Measurements on NdVO4 (I41/amd, polycrystal, 96% dense) yield a static permittivity of 12.
Measurements on BaSnO3 (Pm-3m, perovskite) yield a static permittivity of 17.
By experiment, one obtains for Ca4YB3O10 (Cm, along b) a static permittivity of 11.8.
By experiment, one obtains for Zn2V2O7 (C2/c, polycrystal) a static permittivity of 9.67.